Some typical values of the band gap are 3.25 eV for Na4SnS4, 0.95 eV for ZnCu1.6Ag0.4SnSe4, 1.54 eV for SrCdSnSe4 and 1.3 eV for Tl2SnSe3.